BaHg
Band gap: 0 eV

Ba2La2Zn(WO6)2
Band gap: 3.75 eV

BaCu3InS4
Band gap: 2.02 eV

BaHgSnS4
Band gap: 2.77 eV

BaHf0.331Zr0.669S3
Band gap: 1.88 eV

Na2BaSnS4
Band gap: 3.27 eV